| Material | Band gap (eV) |
|---|---|
| Hg3S2I2 | 2.25 |
| PbGa2GeS6 | 2.37 |
| KCuCe2S6 | 1.8 |
| Zn5In2S8 | 2.84 |
| Al2Ag2Bi2S3Cl8 | 2.2 |
| Cd(LuS2)2 | 2.5 |